Measured properties

compound & method & unit cell \\
\hline
CsBrO4 (I41/amd) & experiment & a = 5.75 Å, c = 14.82 Å, 20.4 Å³ per atom \\
BaGd2Mn2O7 (P42/mnm) & experiment & a = 5.54 Å, c = 20.62 Å, 13.2 Å³ per atom \\
La5Sn3Br (P63/mcm) & experiment & a = 9.64 Å, c = 6.93 Å, 31.0 Å³ per atom \\
Ag6Pd7 (Fm-3m) & experiment & a = 3.97 Å \\
CdO (Fm-3m, film) & experiment & a = 4.68 Å \\
BiTe0.67S0.33 (P-3m1) & experiment & a = 4.32 Å, c = 23.43 Å \\
LaBaNiNbO6 (Fm-3m) & experiment & a = 8.03 Å \\
ScAlZnO4 (R-3m) & experiment & a = 3.24 Å, c = 25.54 Å \\
NbB (Cmcm, polycrystal, 295 K) & experiment & a = 3.3 Å, b = 8.72 Å, c = 3.17 Å \\
MnPtSn (F-43m, powder, cubic half-Heusler, 300 K) & experiment & a = 6.25 Å \\
Mg32Si16O65 (P1) & experiment & 10.3 Å³ per atom \\
NaFe4Mo5O20 (P-1, 293 K) & experiment & 14.2 Å³ per atom \\